Band gap
- osmium disilicide (OsSi₂): 1.4 eV
- Si₂Al₄O₄N₄: 5.0 eV
- TaGe1.5Si0.5: 0 eV
- SiBiTe₃: 0.25 eV